SrLaCuS₃ is a semiconductor. Its bandgap is about 1.86 eV.

La₃In has no bandgap: it is a metal.